NbPtGe is metallic, so its bandgap is 0 eV.

K10Zn4Ge4S17 is a wide-gap material with a bandgap of 3.34 eV.

The bandgap of V3Ge2 is 0 eV, as it is metallic.

The bandgap of GeS is around 1.65 eV.

Mn3Ge has a bandgap of 0 eV. It is a metal.

Li2GeO3 exhibits a bandgap of about 6.0 eV.

What is the bandgap of Ge(SeO3)2? It is around 5.27 eV.

Ge2SeS has a bandgap of about 1.28 eV.

Cu1.97Zn0.98Ge0.09Si0.93Se4 has a wider bandgap (2.04 eV) than HgEuGeSe4 (1.97 eV).